Band gap
- holmium chromite: 3.29 eV
- Lu0.5Ho0.5VO4: 3.68 eV
- Ho3GaS6: 3.03 eV
- holmium manganite: 1.35 eV
- holmium dodecaboride (HoB12): 0 eV
- zinc diiodide: 4.75 eV